Li2O2
Band gap: 3.0 eV

Li2SrSnS4
Band gap: 3.1 eV